| Crystal | Bandgap (eV) |
|---|---|
| CeRh | 0 |
| LuRhO3 | 2.2 |
| NpRh3 | 0 |
| LaRhSi3 | 0 |
| dirhodium trisulfide (Rh2S3) | 0.8 |
| rhodium diphosphide (RhP2) | 1.0 |
| Rh3Th7 | 0 |
| Ce2Rh3Si5 | 0 |
| LiRh | 0 |
| CaRh2 | 0 |